composition & method & value [A] \\
\hline
NbS2 (R3m): Lattice constant c (two layers per cell) of NbS2 in the trigonal prismatic 2H form (P6_3/mmc) instead of the three-layer 3R (R3m) form; the value itself, not a difference & experiment & 11.95 \\
NbN (P63mc): Lattice constant a of NbN in the hexagonal anti-NiAs phase (delta-prime NbN, P63/mmc, two formula units per cell); the value of that phase itself, not a difference from wurtzite & experiment & 2.967 \\
TiSi2 (Cmcm, film): Zr-Si bond length to the four farther Si neighbours of a Zr atom in C49 TiSi2 with 20% of the Ti replaced by Zr (±0.01 Å); shorter than the 2.88 Å measured for this shell in a pure ZrSi2 film & experiment & 2.82 \\
Eu(CoP)2 (I4/mmm, powder): Eu-P distance in EuCo2P2 with 10% of Co replaced by Ni, nearly unchanged from the 3.137 A of the undoped compound & experiment & 3.129 \\
B13C2 (R-3m, 293 K): Hexagonal lattice constant a under quasi-hydrostatic compression of 30 GPa, down from 5.5962 Å at ambient pressure & experiment & 5.4134 \\
CeO2 (Fm-3m, polycrystal): Ce-O nearest-neighbour bond length in CeO2 with 50% of the Ce replaced by La & experiment & 2.27 \\
Li (Fm-3m, 78 K): Lattice constant c (two close-packed layers) of the low-temperature phase of Li indexed as hcp (P6_3/mmc; later identified as mainly 9R) at 78 K and ambient pressure & experiment & 5.093 \\
CaMoO4 (I41/a): Lattice constant c of scheelite CaMoO4 under a hydrostatic pressure of 2.49 GPa, down from 11.425 A at ambient pressure & experiment & 11.301 \\